Li2CdSnSe4
Bandgap: 2.2 eV

Pb2Pd(SeO3)2Cl2
Bandgap: 1.96 eV

AgAlSnSe4
Bandgap: 1.85 eV

CsSmGeSe4
Bandgap: 2.2 eV

Rb4GeP4Se12
Bandgap: 2.0 eV

CsHfCuSe3
Bandgap: 1.2 eV

Na4MgSi2Se6
Bandgap: 2.85 eV

MgSe
Bandgap: 4.05 eV

SnS1.74Se0.26
Bandgap: 1.92 eV

SnSe2
Bandgap: 1.0 eV